Measured properties

## K4CaSi6O15 (Pc, ambient-temperature monoclinic polymorph)
Lab-measured results
unit cell: a = 6.93 Å, b = 27.35 Å, c = 12.22 Å

## MnSbPd2 (Fm-3m, polycrystal)
Lab-measured results
unit cell: a = 6.42 Å

## Sb2Au (Fm-3m)
Lab-measured results
unit cell: a = 6.66 Å, 24.6 Å³ per atom

## PbSe (Fm-3m, powder)
Lab-measured results
unit cell: a = 6.13 Å

## La3Ni2O7 (Cmmm, alternating single-layer/trilayer (1313), 300 K)
Lab-measured results
unit cell: a = 5.44 Å, b = 5.46 Å, c = 20.33 Å

## K3InP2 (Ibam)
Lab-measured results
unit cell: a = 7.66 Å, b = 14.49 Å

## Tl2Au (I4/mcm)
Lab-measured results
unit cell: a = 7.26 Å, c = 5.6 Å, 24.6 Å³ per atom

## Cs4CdAs14 (P21/c, 200 K)
Lab-measured results
unit cell: 33.6 Å³ per atom